Cs2SnI0.43Cl5.57 is characterized by a gap of 3.32 eV.

The gap of Hg7InS6Cl5 is 2.54 eV.

Consider Hg2Cl2, which has a gap of about 3.5 eV.

Another example is Hg3S2Cl2, with a gap of around 2.56 eV.